Li3Sb (hexagonal)
Band gap: 1.0 eV

CeAgSb2
Band gap: 0 eV